| Material | E_g (eV) |
|---|---|
| LaBiSSeO | 0.5 |
| Tl2Sn2S5 | 1.17 |
| platinum monosulfide (PtS) | 0.64 |
| Co0.3333TiS2 | 0 |
| zinc(II) sulfide (ZnS) | 3.67 |
| Sr3Sc2Cu2S2O5 | 3.14 |
| CoNi2S4 | 0 |
| Rb6(PS5)(P2S10) | 2.3 |
| ZnCe6Si2S14 | 1.8 |
| arsenic(II) sulfide (As4S4) | 2.5 |